Tantalum nickel sulfide possesses a band gap of 0.27 eV.

FeNiSb6's band gap is 0.16 eV.

YSi3Ni has a band gap of 0 eV. It is a metal.

The band gap of NiTa3S6 is 0 eV, as it is metallic.

For NiAg2O2, the band gap is zero.

It takes around 0.46 eV to lift an electron across the band gap of zirconium nickel tin (ZrNiSn).